## MgO (Fm-3m, powder, 295 K): Pd-Mg second-shell distance around Pd (as Pd4+) dissolved on Mg sites inside MgO grains, 0.2 wt% Pd from a tetraammine salt heated in air at 1073 K; the host's Mg-Mg distance is 3.01 Å
Experimental results
value: 2.98 Å

## LaTiO3 (Pnma, film): Out-of-plane pseudocubic lattice parameter of a coherent pseudocubic (001) LaTiO3 film under -1.6% (compressive) biaxial strain (in-plane parameter 3.905 Å on SrTiO3; bulk pseudocubic 3.97 Å)
Experimental results
value: 4.015 Å